The energy gap is 0 eV for LaPt4Ge12, 0 eV for LaRhSb, 3.7 eV for LiLaMgWO6 and 1.1 eV for LaMnO3.